HgIBr
Band gap: 2.7 eV

HgBi2S4
Band gap: 1.41 eV

HgCr2S4
Band gap: 1.4 eV

KHgC4
Band gap: 0 eV

HgCr2Se4
Band gap: 0.84 eV

HgBr2
Band gap: 3.6 eV

SrHgSnS4
Band gap: 2.72 eV

K2Hg6S7
Band gap: 1.51 eV

HgS
Band gap: 2.0 eV

Tl2Hg3Se4
Band gap: 1.57 eV